The forbidden gap in lithium metagermanate (Li2GeO3) amounts to about 6.0 eV. Rb2Ba(MoO4)2 has a 4.4 eV forbidden gap. The valence and conduction bands of Sr0.95Ti0.95Cu0.05O3 are separated by around 3.27 eV. Bi4O7 has a forbidden gap of around 1.82 eV.